Consider CsPbBr1.2Cl1.8, which has a bandgap of approximately 2.65 eV. Lead monotelluride (PbTe) is a narrow-gap material whose bandgap is 0.31 eV. With a bandgap of about 0.2 eV, PbBi4Te7 is a narrow-gap material. Pb0.93Sn0.07Te and PbTb2Te4 have bandgaps of 0.16 and 0.49 eV, respectively. Tl4PbI6 is a semiconductor whose bandgap is about 2.35 eV. With a bandgap of 3.4 eV, Pb0.4Ca0.3Sr0.3MoO4 is a wide-gap material. With a bandgap of approximately 0.28 eV, Pb0.88Ge0.12Se is a narrow-gap material. The bandgap in Pb5(VO4)3Cl amounts to 2.99 eV. Sb2PbO6 is a wide-gap material with a bandgap of around 3.54 eV.